BaBiBS4
Energy gap: 2.34 eV

LaErS3
Energy gap: 1.6 eV

CaCe2S4
Energy gap: 2.15 eV

Cu2FeSnS4
Energy gap: 1.5 eV

K2Ag2Sn2S6
Energy gap: 2.43 eV

YS
Energy gap: 0 eV